Reported measurements

Q: What unit cell has been measured for Na2PtC2 (P-3m1, powder)?
A: a = 4.503 Å, c = 5.205 Å.

Q: What unit cell has been measured for LiVS2 (P-3m1)?
A: a = 3.38 Å, c = 6.138 Å, 15.19 Å³ per atom.

Q: What unit cell has been measured for AgH5C3S2O (P21/c, 100 K)?
A: 12.36 Å³ per atom.

Task: give the experimental result for TbCo2B2C (Immm, powder, orthorhombically distorted borocarbide).
Answer: unit cell a = 3.535 Å, b = 3.523 Å, c = 10.56 Å

Q: What unit cell has been measured for Co2Ge3Se3 (R3)?
A: a = 11.737 Å, c = 14.374 Å, 17.86 Å³ per atom.

Q: What unit cell has been measured for C12H12ISSi (P-1, 293 K)?
A: 12.04 Å³ per atom.

Task: give the experimental result for CaCu2O3 (Pmmn, powder, orthorhombic buckled two-leg ladder, Pmmn setting, 10 K).
Answer: unit cell a = 9.949 Å

Task: give the experimental result for NaZnPO4 (P21/c).
Answer: unit cell 12.75 Å³ per atom

Q: What unit cell has been measured for SnBi2Te4 (R-3m, GeAs2Te4 structure type, septuple layers, 300 K)?
A: a = 4.394 Å, c = 41.604 Å.

Task: give the experimental result for YTiGe (P4/nmm, powder).
Answer: unit cell a = 4.034 Å, c = 7.6 Å

Task: give the experimental result for MgNi3C0.970 (Pm-3m, 295 K).
Answer: unit cell a = 3.811 Å

Q: What unit cell has been measured for RbHfAgTe3 (P21/m)?
A: a = 8.953 Å, b = 4.196 Å, c = 10.817 Å.

Q: What unit cell has been measured for BaPrCuS3 (Pnma, powder)?
A: a = 10.561 Å.

Task: give the experimental result for Cu0.992Ga1.010Fe0.001Te1.998 (I-42d, 97.6% dense).
Answer: unit cell a = 6.021 Å, c = 11.936 Å

Q: What unit cell has been measured for Na6TlSb4 (C2/c)?
A: 28.59 Å³ per atom.

Q: What unit cell has been measured for C5H5ON5 (P212121, 295 K)?
A: a = 5.579 Å, b = 7.658 Å, c = 14.79 Å, 9.87 Å³ per atom.

Task: give the experimental result for BaGaSi (P6/mmm).
Answer: unit cell a = 4.259 Å

Q: What unit cell has been measured for FeSbO4 (P42/mnm, powder, trirutile-type tetragonal)?
A: a = 4.637 Å, c = 9.23 Å.

Q: What unit cell has been measured for Re3Se4Br (P21/c)?
A: 24.55 Å³ per atom.

Q: What unit cell has been measured for LiLa2Si2Ge4 (Cmmm, 293 K)?
A: a = 4.146 Å, b = 21.067 Å, c = 4.37 Å, 21.21 Å³ per atom.

Task: give the experimental result for ScC6O6 (R-3c, 296 K).
Answer: unit cell a = 15.243 Å, c = 20.579 Å, 13.27 Å³ per atom

Q: What unit cell has been measured for BaLi2MnV2O8 (P-3, 293 K)?
A: a = 5.289 Å, c = 7.303 Å, 12.64 Å³ per atom.

Task: give the experimental result for AcBr3 (P63/m).
Answer: unit cell a = 8.07 Å, c = 4.69 Å, 33.06 Å³ per atom

Q: What unit cell has been measured for C5H5ON3 (P21/c, 90 K)?
A: 9.66 Å³ per atom.